Table 5. Gap of some solids
Material	$E_g$ (eV)
Ga2Se0.3Te2.7	1.15
Ga0.878In0.122As0.113Sb0.887	0.58
LaCuGa3	0
Ga0.832In0.168As0.134Sb0.866	0.56